Another example is Zn0.9Mn0.1Ga2Se4, with a bandgap of approximately 2.34 eV.

The accepted value for the bandgap of ZnCN2 is approximately 4.32 eV.

E_g(Sr2ZnO2Cl2) = 3.66 eV.

UCo2Zn20 has a bandgap of 0 eV. It is a metal.

How wide is the bandgap in ZnGa6Pb5S15? It's 2.32 eV.

ZrZn2 is a metal, with no bandgap.